Experiment gives BaMnGe (P4/nmm, powder, for Mn) an ordered moment of 3.7 μB.

Experiments find that KAgF3 (Pnma, powder, orthorhombic distorted perovskite, for Ag, 2 K) has an ordered moment of 0.47 μB.